The band gap is 0.46 eV for ZrNiSn, 0.93 eV for SnSe0.87S0.1I0.03, 1.56 eV for Cs₂Sn₂Br₃I₃ and 1.88 eV for BaZnSnSe₄.